Band gap
- Nd2Hf2O7: 5.0 eV
- Ca2SnO4: 5.05 eV
- Lu2NiMnO6: 1.56 eV
- Cd2BiVO6: 2.78 eV
- Co0.6Zn0.4Fe2O4: 1.32 eV
- KV3O8: 1.91 eV